- C6H16O4NCl (P1, 293 K): unit cell (lab-measured) 9.70 Å³ per atom
- SrPt2 (Fd-3m, powder): unit cell (lab-measured) a = 7.777 Å
- C6H4F4I2N2 (P-1, 180 K): unit cell (lab-measured) a = 6.254 Å, b = 6.44 Å, c = 7.507 Å
- K2CuF4 (I4/mmm): unit cell (lab-measured) a = 4.147 Å, c = 12.73 Å, 15.64 Å³ per atom
- AlF3 (Cmcm): unit cell (lab-measured) a = 6.931 Å, b = 12.002 Å, c = 7.134 Å, 12.36 Å³ per atom
- Mn2Te3O8 (C2/c): unit cell (lab-measured) 15.67 Å³ per atom
- Mn3H8C6P2O10 (P21/c, 293 K): unit cell (lab-measured) 11.73 Å³ per atom
- Fe2SiSe4 (Pnma, powder, olivine-type orthorhombic, Pnma setting): unit cell (lab-measured) a = 13.032 Å, b = 7.549 Å, c = 6.123 Å